Eg(Rb2SnBr5.5I0.5) = 2.29 eV.

UCoSn has no band gap: it is a metal.

The band gap is 1.3 eV in Tl2SnSe3, against 0.9 eV in CuSnCrS4.

Cs2SnCl6 exhibits a band gap of 3.9 eV.

Nb3Sn2 is a metal, with no band gap.